It takes around 1.95 eV to lift an electron across the band gap of BaGa2SnSe6.

ZrNiSn possesses a band gap of 0.46 eV.

SnSe and SnS1.76Se0.24 have band gaps of 0.9 and 1.95 eV, respectively.

The conduction band of SnO2 lies approximately 3.6 eV above its valence band.

Co3Sn2S2 is metallic, so its band gap is 0 eV.